Table 2. Band gap of some solids
Material	$E_g$ (eV)
Bi4O7	1.82
water	7.4
ZnCaOS	3.7
Ca5(PO4)2(SiO4)	5.16
Gd3Ga3Al2O12	5.96
Fe10Ti10O35	2.5
sodium molybdate	4.57
Bi2OS2	0.99
GaFeO3	2.7
zinc metastannate	3.5